Table 7. Band gap of some solids
Material	Eg (eV)
LaIrP	0
La2CoIrO6	0.26
BaLa2ZnO5	4.7
lanthanum oxide bromide (LaOBr)	5.35